Some typical values of the band gap are 1.05 eV for PbSnS2, 2.18 eV for Li2BaSnSe4, 4.31 eV for Sn3PO4F3, 1.6 eV for Sn2SbS1.8Se0.2I3, 1.86 eV for Sr2GaO3CuSe, 2.08 eV for Ag2SrSiS4, 4.08 eV for BaSrInO3F, 0 eV for SrAuSi3, 3.16 eV for SrGeOSe2 and 3.6 eV for SrSi6N8.